{"formula": "Mn3Al10 (P63/mmc): Mn–Mn distance within the Mn triangles of Mn3Al9Si (one Al in ten replaced by Si), shortened from 2.75 Å in Si-free Mn3Al10", "source": "measured", "value [Å]": 2.69}
{"formula": "In (I4/mmm, powder, 78 K): Basal edge a of the face-centred tetragonal cell (√2 times the I4/mmm a) of indium with 7 at.% Hg at 78 K; it grows with Hg content while c/a falls (1.03402 here)", "source": "measured", "value [Å]": 4.6117}